Sr2CdGe2OS6 is characterized by a band gap of approximately 3.13 eV. Barium orthoplumbate is a semiconductor with a band gap of 1.7 eV. Lithium orthophosphate has a band gap of about 8.0 eV. SrPd3O4 has a 0.22 eV band gap. Magnesium niobate has a 4.2 eV band gap. It takes around 3.17 eV to lift an electron across the band gap of Sr2ScO3CuS.